Another example is Cs5Cu3Cl6I2, with a forbidden gap of approximately 3.74 eV. Co(IO3)2 is a wide-gap material whose forbidden gap is 3.7 eV. NaAu(IO3)4 is a semiconductor with a forbidden gap of about 2.6 eV. For BiOI, the forbidden gap is about 1.79 eV. How wide is the forbidden gap in Cs2SnI0.43Cl5.57? It's 3.32 eV. The conduction band of TeI (α) lies 1.32 eV above its valence band.